La₄Ge₃S₆O₆
Band gap: 3.67 eV

LaZrO₂N
Band gap: 2.8 eV

CsLaGeS₄
Band gap: 3.6 eV

lanthanum monogermanide (LaGe)
Band gap: 0 eV

B₂Ir₃La
Band gap: 0 eV

Ir₃La
Band gap: 0 eV